Li2HfTeO6 is a wide-gap material with a band gap of approximately 3.98 eV.

BaHf0.057Zr0.943S3 is a semiconductor. Its band gap is around 1.87 eV.